Q: What plasma energy has been measured for PdCoO2 (R-3m, in the basal plane)?
A: 4.1 eV.

Task: give the experimental result for SrFe2As2 (I4/mmm, in the basal plane, for the total of two Drude terms, at 300 K, by spectroscopic ellipsometry, on a single crystal).
Answer: plasma energy 2.2 eV

Task: give the experimental result for YbFe2Al10 (Cmcm, 300 K).
Answer: plasma energy 1.8 eV

Task: give the experimental result for HfN (Fm-3m, film, 295 K).
Answer: plasma energy 7.3 eV

Task: give the experimental result for MgB2 (P6/mmm, roughly, along c, from the spectral weight below 1.7 eV, at room temperature, by ellipsometry and reflectivity, on a single crystal).
Answer: plasma energy 6.3 eV

Q: What plasma energy has been measured for NiSi2 (Fm-3m)?
A: 4.6 eV.

Task: give the experimental result for EuIr2Si2 (I4/mmm).
Answer: plasma energy 3 eV

Q: What plasma energy has been measured for LuNi2B2C (I4/mmm, in the basal plane, at room temperature, by infrared reflectance, on a single crystal)?
A: 3.3 eV.

Q: What plasma energy has been measured for ReO3 (Pm-3m, by Drude analysis of optical data, on a bulk sample)?
A: 5.5 eV.

Q: What plasma energy has been measured for V2O3 (R-3c, in the basal plane, with a mid-infrared band fitted separately, at 200 K, from reflectance in the basal plane, on a single crystal)?
A: 1.3 eV.